Cu1.85Zn0.66Cd0.44SnS4.1 has a bandgap of approximately 1.41 eV.

It takes approximately 0.53 eV to lift an electron across the bandgap of CdGeAs2.